Al₂CdSe₄
Band gap: 2.95 eV

CdTl₂Se₄
Band gap: 0.84 eV

Hg0.8Cd0.2Te
Band gap: 0.17 eV

CdIn₂Se₄ (α)
Band gap: 1.51 eV

CsCdCeSe₃
Band gap: 2.4 eV

CdEr₂S₄
Band gap: 1.8 eV

Cd0.245Hg0.755Te
Band gap: 0.14 eV

CdTm₂S₄
Band gap: 2.4 eV

Ba₂CdTeO₆
Band gap: 3.3 eV

Cd₃P₂
Band gap: 0.55 eV